The band gap of WP is 0 eV, as it is metallic.

How wide is the band gap in Bi₂W₂O₉? It's 3.0 eV.

It takes 3.9 eV to lift an electron across the band gap of Ba₂WO₅.

Eg(Cu₂WS₄) = 2.1 eV.

For BiFeWO₆, Eg = 2.35 eV.

Consider CsLi0.2W1.8O6, which has a band gap of around 3.5 eV.

With a band gap of 3.2 eV, Ba₂NiWO₆ is a wide-gap material.

W₂B is a metallic conductor, and has no band gap.

W is a metallic conductor, and has no band gap.

The conduction band of Zn₃WN₄ lies approximately 4.0 eV above its valence band.